By experiment, one obtains for BaGeP2O8 (C2/m, 293 K) a unit cell of 12.95 Å³ per atom. By experiment, one obtains for K0.95Ni2Se2 (I4/mmm, 300 K) a unit cell of a = 3.906 Å, c = 13.428 Å. Measurements on Cr1.61Mo0.39B (I4/mcm) yield a unit cell of a = 5.245 Å, c = 4.383 Å. By experiment, one obtains for N2H8VC3O4 (P21/c, 295 K) a unit cell of 9.24 Å³ per atom. Measurements on NiO (Fm-3m) yield a unit cell of a = 4.18 Å, 9.13 Å³ per atom. By experiment, one obtains for LiBH6C4N2F4 (P21/c, 268 K) a unit cell of 12.67 Å³ per atom. Measurements on Ba3MnNb2O9 (P-3m1) yield a unit cell of a = 5.812 Å, c = 7.144 Å, 13.93 Å³ per atom. Measurements on PuTe (Fm-3m) yield a unit cell of a = 6.151 Å, 29.09 Å³ per atom. By experiment, one obtains for C7H9AuN4S2 (P-1, 100 K) a unit cell of 12.39 Å³ per atom. By experiment, one obtains for TiAlN2 (Fm-3m) a unit cell of a = 4.165 Å. By experiment, one obtains for ZnCu3(OH)6Cl2 (R-3m, powder, rhombohedral herbertsmithite, hexagonal setting) a unit cell of a = 6.832 Å, c = 14.049 Å. By experiment, one obtains for Mg2.5Ni11.5P7 (P-6) a unit cell of a = 9.079 Å. Measurements on PdTe0.4Bi0.6 (P63/mmc) yield a unit cell of a = 4.196 Å, c = 5.684 Å. By experiment, one obtains for BaCa2Si3O9 (P-1) a unit cell of 13.20 Å³ per atom. Measurements on C5H2Cl2NO (C2/c, 173 K) yield a unit cell of 13.57 Å³ per atom. Measurements on PIBr6 (Pnma, 200 K) yield a unit cell of a = 9.374 Å, b = 7.57 Å, c = 15.028 Å, 33.32 Å³ per atom. Measurements on AgBiSe2 (P-3m1) yield a unit cell of a = 4.18 Å, c = 19.67 Å, 24.80 Å³ per atom. Measurements on FeCuO2 (P63/mmc) yield a unit cell of a = 3.035 Å, c = 11.449 Å, 11.42 Å³ per atom. Measurements on Ca3.27Er0.73Bi3 (I-43d, cubic anti-Th3P4, 200 K) yield a unit cell of a = 9.56 Å. By experiment, one obtains for Ti0.848Cr0.152C0.936 (Fm-3m) a unit cell of a = 4.298 Å. By experiment, one obtains for Sn (I41/amd, 298 K) a unit cell of a = 5.832 Å, c = 3.182 Å, 27.06 Å³ per atom. Measurements on KMnF3 (Pm-3m, 293 K) yield a unit cell of a = 4.184 Å, 14.65 Å³ per atom. Measurements on CsCr3O8 (Pnma) yield a unit cell of a = 15.957 Å, b = 5.505 Å, c = 8.264 Å, 15.12 Å³ per atom. By experiment, one obtains for CePu4Co3 (I4/mcm) a unit cell of a = 10.73 Å, c = 5.383 Å, 19.37 Å³ per atom.